The energy gap of ZrV2 is 0 eV, as it is metallic.

$E_g$(zirconium triselenide (ZrSe3)) = 1.1 eV.

The energy gap of zirconium (Zr) is 0 eV, as it is metallic.

The valence and conduction bands of zirconium pentatelluride (ZrTe5) are separated by approximately 0.07 eV.

Ba4Hf1.056Zr2.944S12 is characterized by an energy gap of 1.88 eV.

HfZr2 has an energy gap of 0 eV. It is a metal.

Another example is Zr3N4 (I-43d), with an energy gap of about 1.6 eV.

ZrNi2Ga is a metal, with no energy gap.

The energy gap of ZrAl is 0 eV, as it is metallic.

Zr2Co is metallic, so its energy gap is 0 eV.